E_g(AuSe) = 0.6 eV.

What is the band gap of Cs2Au2Br6? It is 1.6 eV.

The accepted value for the band gap of KPAuSe3 is approximately 1.93 eV.

CeAu2Si2 is a metal, with no band gap.

AuAl has a band gap of 0 eV. It is a metal.

CaLiAu is a metal, with no band gap.